What is the bandgap of Bi4B2O9? It is about 3.02 eV.

The bandgap of lutetium dodecaboride is 0 eV, as it is metallic.